Pd3B has a band gap of 0 eV. It is a metal. V3Pd is a metal, with no band gap. YbPd2Si2 has a band gap of 0 eV. It is a metal. CePd2Al is a metal, with no band gap. UPd2Si2 is a metal (Eg = 0 eV). Cesium hexabromopalladate(IV) (Cs2PdBr6) exhibits a band gap of 1.6 eV. The accepted value for the band gap of AgPbBiSe3 is 0.48 eV. Lead(II) chloride (PbCl2) is a wide-gap material. Its band gap is 4.88 eV. What is the band gap of Ca3PbN? It has none, as it is a metal. PbTe0.55Se0.35S0.1 is a narrow-gap material. Its band gap is 0.32 eV.